With a forbidden gap of approximately 1.28 eV, ZnCr₂Se₄ is a semiconductor. $E_g$(antimony(III) selenide (Sb₂Se₃)) = 1.2 eV. InSbSe₃ is a semiconductor whose forbidden gap is 1.1 eV. Cd0.56Mg0.44Se exhibits a forbidden gap of approximately 2.7 eV. The conduction band of Cu2CdGeS3.2Se0.8 lies approximately 1.88 eV above its valence band. The accepted value for the forbidden gap of dicopper selenide (Cu₂Se) is 1.2 eV. The forbidden gap is 3.8 eV in BaZn(SeO₃)₂, against 2.58 eV in Ba₃SiSe₅. Li₂MnSnSe₄ has a forbidden gap of approximately 2.03 eV. Take the forbidden gap of Pb₂V₃Se₅O₁₈ to be about 3.14 eV.